calcium pyrovanadate (Ca2V2O7)
Forbidden gap: 2.67 eV

vanadium arsenide
Forbidden gap: 0 eV